Table 3. Band gap of some solids
Material	$E_g$ (eV)
Ba3Sc0.5In1.5O5Cu2S2	2.09
Ga0.8In1.2Se3	2.19